SrCaTa₂(NO₂)₂ exhibits a band gap of around 2.35 eV. The conduction band of Sb₅O₇I lies 3.3 eV above its valence band.